The accepted value for the band gap of KCuCe₂S₆ is 1.8 eV.

Sr₃Sc₂Cu₂Se₂O₅ is characterized by a band gap of 2.9 eV.

The accepted value for the band gap of ScCuS₂ is 2.05 eV.

The band gap in Cs₄CuSb₂Cl₁₂ amounts to 1.0 eV.

Cu0.675Ga0.62Ge0.365S2's band gap is around 2.24 eV.

Another example is Cu₂SiS₃, with a band gap of 2.56 eV.

GaCuO₂ (Pna21) (Eg = 1.47 eV) is a semiconductor.

For SrCuSF, the band gap is 3.1 eV.

Cu₂CdSiS₄ exhibits a band gap of 2.45 eV.

With a band gap of 1.5 eV, CaCuO₂ is a semiconductor.